Table 5. Forbidden gap of some solids
Material	E_g (eV)
Ag2In2GeSe6	1.55
Ti3GeC2	0
V3Ge	0
Ge5La	0